The band gap is 3.1 eV for Ba0.6Sr0.4TiO3, 3.8 eV for Sr2GaNbO6, 3.8 eV for Sr2Ni0.6Zn0.4TeO6, 4.4 eV for SrTa2O6 (orthorhombic), 7.5 eV for strontium dichloride (SrCl2), 3.4 eV for Pb0.4Ca0.3Sr0.3MoO4, 1.85 eV for Sr2F2Bi0.667S2, 0.3 eV for Sr2CeIrO6, 0 eV for SrPt2 and 0 eV for SrOs4Sb12.